Values from experiment

According to lab measurements, Mn2SiO4 (Pnma) has an elastic constant C55 of 58 GPa. In the laboratory, BaSO4 (Pnma) shows an elastic constant C55 of 29 GPa.